## MgZn2P2H24O20 (P21/c)
Experimental results
unit cell: 9.06 Å³ per atom